ZnIn2Te4
Forbidden gap: 1.4 eV

GaSe0.7Te0.3
Forbidden gap: 1.79 eV

Ge(BiTe2)2
Forbidden gap: 0.2 eV

CuBaSiTe3
Forbidden gap: 1.65 eV